Some typical values of the band gap are 0.62 eV for distrontium iridium tetroxide, 3.4 eV for BT2, 2.63 eV for silver dimolybdate and 4.9 eV for ytterbium orthoniobate (YbNbO₄).